C2H4N2O2 (P21/c, 298.15 K) | lab-measured | heat capacity 99.12 J/(mol K)
Sr2SiO4 (P21/c, 298.15 K) | lab-measured | heat capacity 134.3 J/(mol K)
UAs2 (P4/nmm, 298.15 K) | lab-measured | heat capacity 79.95 J/(mol K)
Cd2V2O7 (C2/m, 320 K) | lab-measured | heat capacity 223 J/(mol K)
Gd (P63/mmc, 298.15 K) | lab-measured | heat capacity 37 J/(mol K)
Na2CrO4 (Cmcm, powder, 298.15 K) | lab-measured | heat capacity 142 J/(mol K)
LiH (Fm-3m, 298.15 K) | lab-measured | heat capacity 27.9 J/(mol K)
Ag2CO3 (P21/m, 298.15 K) | lab-measured | heat capacity 112.3 J/(mol K)
MoSe2 (P63/mmc, 298.15 K) | lab-measured | heat capacity 70.59 J/(mol K)
TlCl (Pm-3m, 298.15 K) | lab-measured | heat capacity 50.9 J/(mol K)
FeCr2O4 (Fd-3m, 298.15 K) | lab-measured | heat capacity 133.6 J/(mol K)
Cs3Na(MoO4)2 (P-3m1, powder, glaserite type, 298 K) | lab-measured | heat capacity 296.2 J/(mol K)
Al0.5Sb0.5 (F-43m, 298 K) | lab-measured | heat capacity 23.16 J/(mol K)
LiTaO3 (R3c, 298 K) | lab-measured | heat capacity 100 J/(mol K)
Lu2Ge2O7 (P43212, polycrystal, 298 K) | lab-measured | heat capacity 220 J/(mol K)
Rh (Fm-3m, 298.15 K) | lab-measured | heat capacity 25 J/(mol K)
Fe1.11Te (P4/nmm, 298.15 K) | lab-measured | heat capacity 55.03 J/(mol K)
Ho2O3 (Ia-3, 298.15 K) | lab-measured | heat capacity 120 J/(mol K)
LiF (Fm-3m, 300 K) | lab-measured | heat capacity 42 J/(mol K)
Ag2O (Pn-3m, 298.15 K) | lab-measured | heat capacity 65.91 J/(mol K)
ZnWO4 (P2/c, 301 K) | lab-measured | heat capacity 109.9 J/(mol K)
Re3B (Cmcm, 298 K) | lab-measured | heat capacity 86 J/(mol K)
Dy2Ge2O7 (P41212, polycrystal, 298 K) | lab-measured | heat capacity 228.9 J/(mol K)
ZnSO4 (Pnma, 298.15 K) | lab-measured | heat capacity 99.06 J/(mol K)
MnWO4 (P2/c, 298.15 K) | lab-measured | heat capacity 114.7 J/(mol K)
KTa0.67Nb0.33O3 (Pm-3m, 303.15 K) | lab-measured | heat capacity 100.6 J/(mol K)
Nb (Im-3m, 295 K) | lab-measured | heat capacity 24.71 J/(mol K)
EuIn2As2 (P63/mmc, 295 K) | lab-measured | heat capacity 122.8 J/(mol K)
KTcO4 (I41/a, 298.15 K) | lab-measured | heat capacity 123.3 J/(mol K)
Re7B3 (P63mc, 298 K) | lab-measured | heat capacity 210 J/(mol K)
La2O3 (P-3m1, 298.15 K) | lab-measured | heat capacity 108.8 J/(mol K)
CePO4 (P21/c, 298 K) | lab-measured | heat capacity 106.4 J/(mol K)